Ba2As2S5 exhibits a gap of about 2.02 eV. What is the gap of LaNi2AsN? It has none, as it is a metal. For K2Cr3As3, the gap is zero. RhAsS is a semiconductor with a gap of 1.2 eV.